Table 4. Gap of some solids
Material	$E_g$ (eV)
Ag₂CdSiS₄	2.56
TaAgSe₂O₇	3.55
Ag0.25Zn0.75	0
silver niobate (AgNbO₃)	2.8
LaAgSb₂	0
silver selenite (Ag₂SeO₃)	3.72
AgIn₅S₈	1.8
AgBi(PS₃)₂	1.7
AgSbO₃ (ilmenite)	2.4
AgTe₄Au	0